Take the gap of Cs2Sn0.5Ti0.5Br6 to be 1.82 eV.

Na2La2Ti3O10 exhibits a gap of around 3.5 eV.

Eg(TiO2 (rutile)) = 3.0 eV.

What is the gap of Sr2TiO3F2? It is around 3.36 eV.